composition	value (measured) [1e-6 per kg/cm2]
Sb (R-3m, polycrystal): Fractional change in the resistance of a polycrystalline antimony wire per unit elastic uniaxial tensile stress, with the current along the tension (positive: resistance rises under tension); the author's adopted value from three wires, not corrected for the change of dimensions	5